Values from experiment

Al1.08Pt2.92 (Pm-3m, 300 K) was studied experimentally, and its elastic constant C12 equals 201 GPa.
As measured, AlN (P63mc, film, wurtzite) is found to have an elastic constant C12 of 125 GPa.
As measured, Fe0.394Ni0.606 (Fm-3m, 4 K) is found to have an elastic constant C12 of 150 GPa.
As measured, Sb (R-3m, 295 K) is found to have an elastic constant C12 of 30.9 GPa.
MgO (Fm-3m, rocksalt (cubic periclase), 300 K) was studied experimentally, and its elastic constant C12 equals 99.6 GPa.
Cu (Fm-3m) was studied experimentally, and its elastic constant C12 equals 122 GPa.
SiO2 (P3221, 296 K) was studied experimentally, and its elastic constant C12 equals 7.036 GPa.
Ni3Al (Pm-3m, 300 K) was studied experimentally, and its elastic constant C12 equals 147.9 GPa.
As measured, Fe2Ni (Fm-3m) is found to have an elastic constant C12 of 85.7 GPa.
FeS2 (Pa-3, 300 K) was studied experimentally, and its elastic constant C12 equals 31 GPa.
As measured, InSb (F-43m, 300 K) is found to have an elastic constant C12 of 36.45 GPa.
SrF2 (Fm-3m, at room temperature, on a single crystal) was studied experimentally, and its elastic constant C12 equals 44.6 GPa.
Bi2Te3 (R-3m, 300 K) was studied experimentally, and its elastic constant C12 equals 21.77 GPa.
SnO2 (P42/mnm) was studied experimentally, and its elastic constant C12 equals 177 GPa.
Mo5SiB2 (I4/mcm) was studied experimentally, and its elastic constant C12 equals 166 GPa.
As measured, Bi2Fe4O9 (Pbam, 295 K) is found to have an elastic constant C12 of 63.5 GPa.